Indium sulphide (In2S3) is a semiconductor. Its gap is 2.0 eV. The accepted value for the gap of CsCu5S3 is 1.41 eV. The valence and conduction bands of BaCdGeS4 are separated by 2.58 eV. EuFBiS2 is a metallic conductor, and has no gap.